Band gap
- chlorate of potash (KClO₃): 8.0 eV
- tritellurium dichloride (Te₃Cl₂): 1.52 eV
- RbPb₂Cl₅: 4.83 eV
- yttrium sesquichloride (Y₂Cl₃): 1.14 eV